Lead chromate (PbCrO4) has a forbidden gap of about 2.3 eV. CrPS4 (C2) exhibits a forbidden gap of 2.0 eV. Chromium monotelluride (CrTe) is a metal, with no forbidden gap. The forbidden gap in cobalt chromite amounts to 2.5 eV. It takes approximately 1.8 eV to lift an electron across the forbidden gap of nickel(II) chromite (NiCr2O4). The forbidden gap in Cr2Ge2Te6 amounts to 0.6 eV.